The band gap in BaFe2Se3 amounts to 0.25 eV. Sn2SbSe2I3 is known to have a band gap of approximately 1.22 eV. Cu1.1Al0.9Se1.9 has a wider band gap (2.61 eV) than mercury gallium selenide (HgGa2Se4) (1.95 eV). The band gap of AgAsSe2 is 0.9 eV. How wide is the band gap in copper germanium selenide? It's around 0.78 eV. Another example is Li2MnSnSe4, with a band gap of 2.03 eV. BaHgSe2 is a semiconductor. Its band gap is around 1.56 eV. Barium triselenide has a band gap of about 1.6 eV. The band gap of niobium(IV) selenide (NbSe2) is 0 eV, as it is metallic.